Reported measurements

Y2VMoO7 (Fd-3m, polycrystal, 2 K) by measurement -> saturation moment per atom 0.2055 μB
Co1.625Mn0.375FeGe (Fm-3m, 5 K) by measurement -> saturation moment per atom 1.35 μB
CeVSb3 (Pbcm) by measurement -> saturation moment per atom 0.36 μB
NdCo4Al (P6/mmm, 4 K) by measurement -> saturation moment per atom 1.067 μB
LiCoPO4 (Pnma, olivine, orthorhombic, along b) by measurement -> saturation moment per atom 0.5143 μB
Fe2CoSi (Fm-3m, polycrystal, 1.8 K) by measurement -> saturation moment per atom 1.3 μB
Eu2MnSi2O7 (P-421m, powder, 1.8 K) by measurement -> saturation moment per atom 0.75 μB
PrGaGe (I41md, LaPtSi-type tetragonal, 1.7 K) by measurement -> saturation moment per atom 0.9833 μB